| Material | Band gap (eV) |
|---|---|
| Ag2BaGeSe4 | 1.57 |
| BaTa2V2O11 | 2.36 |